NaAu(IO3)4 is known to have a band gap of about 2.6 eV. The band gap in strontium bismuth niobium oxide (SrBi2Nb2O9) amounts to 3.43 eV. The band gap of V2PO5 (0.48 eV) is narrower than that of sodium nitrite (3.14 eV). Consider BaBiClO2, which has a band gap of 3.71 eV. Sr2CdTeO6 is a wide-gap material. Its band gap is about 3.8 eV. What is the band gap of Ti0.99Cu0.01O2? It is 3.08 eV. Another example is rubidium iodate, with a band gap of about 4.0 eV. CuRhO2 has a band gap of about 1.9 eV. The valence and conduction bands of iron oxychloride are separated by 1.9 eV.